Values from experiment

Experiment gives C8H7N5O2 (P-1, 173 K) a unit cell of 10.4 Å³ per atom.
Experiment gives TiNiSn (F-43m) a unit cell of a = 5.94 Å, 17.4 Å³ per atom.
Experiments find that Na0.5Li0.5VO3 (C2/c) has a unit cell of a = 10.18 Å, b = 9.06 Å, c = 5.84 Å.
Experiments find that Cr0.502Fe0.498Ga (R-3m, 11 K) has a unit cell of a = 12.52 Å, c = 7.83 Å.
Experiment gives Ba2TmRuO6 (Fm-3m, powder, 100 K) a unit cell of a = 8.29 Å.
Experiments find that C7H9N (P43, 150 K) has a unit cell of a = 10.62 Å, c = 5.5 Å.
Experiments find that Ca2PtGe3 (P6/mmm) has a unit cell of a = 8.45 Å, c = 4.23 Å.
Experiments find that KLiH4S2N2O6 (P21) has a unit cell of 11.8 Å³ per atom.